Reported measurements

Eu3S4 (I-43d) by measurement -> unit cell a = 8.53 Å, 22.1 Å³ per atom
CeB6 (Pm-3m) by measurement -> unit cell a = 4.13 Å, 10.1 Å³ per atom
Nd3ONSe2 (C2/m) by measurement -> unit cell a = 24.4 Å, b = 4.01 Å, c = 9.44 Å
TlV3Cu5O13 (P-1) by measurement -> unit cell 12.2 Å³ per atom
FeH4Br3N (P63, powder, 295 K) by measurement -> unit cell a = 7.4 Å, c = 6.33 Å
KCuHfSe3 (P21/m, 173 K) by measurement -> unit cell a = 8.59 Å, b = 3.88 Å, c = 9.43 Å
Na4B2O5 (C2/c) by measurement -> unit cell a = 10.62 Å, b = 8.02 Å, c = 6.29 Å
C10H12Cl6FeO8Ru2 (P21/c, 120 K) by measurement -> unit cell a = 9.23 Å, b = 10.98 Å, c = 11.03 Å
Kr (Fm-3m, 10 K) by measurement -> unit cell a = 5.65 Å
Li2InIr (Fm-3m) by measurement -> unit cell a = 6.48 Å, 17.0 Å³ per atom
Rb2NaNiF6 (Fm-3m, powder) by measurement -> unit cell a = 8.37 Å
Mn5Si3O12 (Ia-3d) by measurement -> unit cell a = 11.85 Å, 10.4 Å³ per atom
La3Si7Ni3 (Cmmm) by measurement -> unit cell a = 4.13 Å, b = 26.17 Å, c = 4.22 Å
NiTe2 (P-3m1, powder, CdI2-type trigonal (1T), 300 K) by measurement -> unit cell a = 3.85 Å
C5H8N4O4 (Cc, 100 K) by measurement -> unit cell a = 16.05 Å, b = 5.03 Å, c = 10.39 Å
C8H8Cl2O4S (P-1, 296 K) by measurement -> unit cell 11.9 Å³ per atom